Another example is Ge₂SeS, with a band gap of about 1.28 eV.

Ge₂Ir₂La is a metallic conductor, and has no band gap.

The valence and conduction bands of ZnEuGeS₄ are separated by 2.26 eV.

It takes 2.35 eV to lift an electron across the band gap of Ga₄Pb₄GeS₁₂.

Cu2.06Zn1.02Ge0.57Si0.41Se4 possesses a band gap of 1.54 eV.

The band gap in AGGS (AgGaGeS₄) amounts to about 2.8 eV.

Li₃Ge₃Se₆ possesses a band gap of around 2.08 eV.

Going from Li₂In₂GeS₆ to lithium thiogermanate (Li₄GeS₄), the band gap rises from 3.45 eV to 4.13 eV.

Take the band gap of Mg2Ge0.8Si0.2 to be 0.71 eV.